KBiP₂S₆ is characterized by a bandgap of 2.3 eV. The bandgap of thallium pentasulfide (Tl₂S₅) is about 1.5 eV.